CuInS1.2Se0.8 is characterized by a bandgap of around 1.16 eV. The bandgap of Na2ZnGe2Se6 is approximately 2.36 eV. Antimony selenide bromide is a semiconductor with a bandgap of around 1.84 eV. Cadmium chromium selenide (CdCr2Se4) has a 1.3 eV bandgap.